Rb₂Gd₄Cu₄S₉ exhibits a band gap of around 1.94 eV. OsSbS (E_g = 1.2 eV) is a semiconductor. Pb₂As₂S₅ is a semiconductor with a band gap of 1.64 eV. The conduction band of SnS0.83Se1.17 lies 1.53 eV above its valence band. E_g(HgCr₂S₄) = 1.4 eV. Cs₂Ga₂S₅'s band gap is about 2.91 eV.